For CeNi9Si4, the bandgap is zero. TiNi2Sn is a metal ($E_g$ = 0 eV). Trinickel aluminide (Ni3Al) is a metal ($E_g$ = 0 eV). Trinickel silicide is a metallic conductor, and has no bandgap. Ni2Mo3O8 is known to have a bandgap of 1.7 eV. CeIn2Ni9 is a metal ($E_g$ = 0 eV).